Reported measurements

[experimental] Fe (Fm-3m, film, (100) face, 110 K): Film-averaged net spin moment per Fe atom of fcc Fe(001) films 5 to 10 monolayers thick on Cu(100) at 110 K, with a ferromagnetic surface region; down from 2.8 muB at up to 4 monolayers: value = 0.8 muB per Fe atom
[experimental] AlSb (F-43m, film, 10 K): Saturation magnetic moment at 10 K, averaged over all Fe atoms, in AlSb with 10% of the Al replaced by Fe (only part of the Fe is thought to join the ferromagnetism): value = 1.83 muB per Fe atom